- MoTe2 (P63/mmc, few layer, 3 layers, 2H, FTIR transmittance, 8 K): optical gap (measured) 0.96 eV
- Cd0.9Ni0.1O (Fm-3m, film, optical transmittance): optical gap (measured) 2.59 eV
- Al2O3 (R-3c, alpha (corundum), optical absorption): optical gap (measured) 8.7 eV
- C18H12 (P-1, lowest singlet exciton): optical gap (measured) 2.4 eV
- V2O5 (Pmmn, film, orthorhombic layered, diffuse/total hemispherical reflectance, 300 K): optical gap (measured) 2.13 eV
- WSe2 (P63/mmc, monolayer, photoluminescence, 100 K): optical gap (measured) 1.69 eV
- Mo0.5W0.5Se2 (P63/mmc, monolayer, photoluminescence, 300 K): optical gap (measured) 1.57 eV
- LaMnO3 (Pnma, roughly, the onset of absorption, between 10 and 300 K, by reflectance and Kramers–Kronig analysis, on a twinned crystal): optical gap (measured) 1.5 eV
- Li3PO4 (Pnma, optical absorption edge at K = 100 cm-1, 293 K): optical gap (measured) 8.16 eV
- CsPb2Cl5 (I4/mcm, powder, diffuse reflectance onset): optical gap (measured) 4.46 eV
- Sr3Fe2O5Cl2 (I4/mmm, from a Tauc plot that assumes a direct gap, at room temperature, by spectroscopic ellipsometry, on a single crystal): optical gap (measured) 2.2 eV
- TiO2 (I41/amd, film, transmittance and reflectance): optical gap (measured) 3.29 eV